LaCo2AsN has no band gap: it is a metal.

Cobalt triantimonide is a narrow-gap material whose band gap is approximately 0.23 eV.

Co3Th7 is metallic, so its band gap is 0 eV.

The conduction band of dimagnesium cobalt pentahydride lies about 2.0 eV above its valence band.

Co0.6Zn0.4Fe2O4 possesses a band gap of approximately 1.32 eV.

C2CoTh is a metallic conductor, and has no band gap.